- VCo3 (Pm-3m, polycrystal): unit cell (measured) a = 3.564 Å
- AlPS4 (P222): unit cell (measured) a = 5.61 Å, b = 5.67 Å, c = 9.05 Å, 23.99 Å³ per atom
- SrAl2H2 (P-3m1): unit cell (measured) a = 4.528 Å, c = 4.721 Å
- K2TeOF4 (Cmcm): unit cell (measured) a = 6.3 Å, b = 13.989 Å, c = 6.517 Å, 17.95 Å³ per atom
- BiCuOSe (P4/nmm, powder): unit cell (measured) a = 3.929 Å, c = 8.929 Å
- MoS2 (R3m, 3-layer polytype, powder): unit cell (measured) c = 18.33 Å
- GdAgGe (P-62m): unit cell (measured) a = 7.154 Å, c = 4.237 Å
- C5H5ON5 (P21/c, 293 K): unit cell (measured) 9.55 Å³ per atom
- Ta2O5 (Pmmm): unit cell (measured) a = 3.677 Å, b = 3.897 Å, c = 6.217 Å, 12.73 Å³ per atom
- Ca(FeP)2 (I4/mmm): unit cell (measured) a = 3.855 Å, c = 9.985 Å
- BaCdAsF (P4/nmm, powder): unit cell (measured) c = 9.547 Å
- LiFe0.3Mn1.7O4 (Fd-3m): unit cell (measured) a = 8.25 Å
- AlV1.92Mn0.08C (P63/mmc): unit cell (measured) a = 2.911 Å, c = 13.124 Å
- C7H8ClN3O4 (Cc, 100 K): unit cell (measured) 10.35 Å³ per atom
- YZn5 (P6/mmm): unit cell (measured) a = 5.185 Å, c = 4.382 Å, 17.00 Å³ per atom
- C10H12Br2CuN4O2 (P-1, 123 K): unit cell (measured) a = 3.926 Å, b = 7.471 Å, c = 11.568 Å
- TmTl (Pm-3m): unit cell (measured) a = 3.67 Å, 24.72 Å³ per atom
- CaAlSiO4F (C2/c): unit cell (measured) a = 6.435 Å
- HoB4 (P4/mbm): unit cell (measured) a = 7.085 Å, c = 4.004 Å
- NbAs2 (C2/m, powder): unit cell (measured) a = 9.356 Å, b = 3.383 Å, c = 7.797 Å
- N2H8PO3F (Pna21, 307 K): unit cell (measured) a = 7.941 Å, b = 11.339 Å, c = 6.033 Å, 9.05 Å³ per atom
- InSe (R3m, 3-layer polytype): unit cell (measured) a = 4.003 Å, c = 24.955 Å
- ScRh3 (Pm-3m): unit cell (measured) a = 3.909 Å, 14.93 Å³ per atom
- BiFeO3 (R3c, nanostructure, 295 K): unit cell (measured) a = 5.583 Å, c = 13.88 Å
- C12H24INaO6 (R-3, 293 K): unit cell (measured) a = 10.826 Å, c = 12.472 Å, 9.59 Å³ per atom
- LiH3CO3 (Pna21, 110 K): unit cell (measured) a = 9.974 Å, b = 6.41 Å, c = 4.833 Å
- Ca1.017Mg0.916Fe0.070Mn0.006Zn0.001Si0.995O4 (Pnma, 298 K): unit cell (measured) c = 4.824 Å
- C7H9N2O4P (P-1, 298 K): unit cell (measured) 10.05 Å³ per atom
- Y1.96Er0.02Zr0.02O3 (Ia-3, doped, cubic yttria (bixbyite)): unit cell (measured) a = 10.6 Å
- La3TiBi5 (P63/mcm, powder, 293 K): unit cell (measured) a = 9.699 Å, c = 6.464 Å
- C7H9N (C2/c, 150 K): unit cell (measured) 9.41 Å³ per atom
- ErGe2Pt (Immm): unit cell (measured) a = 4.273 Å, b = 8.662 Å, c = 16.2 Å, 18.74 Å³ per atom